The forbidden gap in chromium disilicide amounts to 0.35 eV. What is the forbidden gap of YCr₆Ge₆? It has none, as it is a metal. Cr₃Ge is a metal, with no forbidden gap. What is the forbidden gap of Bi₂CrO₆? It is 2.05 eV. For chromium tribromide (CrBr₃), Eg = 1.48 eV. The valence and conduction bands of YCrB₄ are separated by 0.2 eV. The forbidden gap of silver chromium dioxide (AgCrO₂) is 1.68 eV. Na₂Cr₃As₃ is a metallic conductor, and has no forbidden gap. Consider gadolinium chromite (GdCrO₃), which has a forbidden gap of approximately 3.21 eV. Cr₃Rh is a metal, with no forbidden gap.